The band-gap energy is 3.22 eV for cobalt tantalate (CoTa2O6), 4.9 eV for RbSc(SeO3)2, 3.3 eV for Sb5O7I, 2.96 eV for V2Zn3O8, 6.0 eV for lanthanum oxide (La2O3) and 1.44 eV for Ba3In2Ag2Se2O5.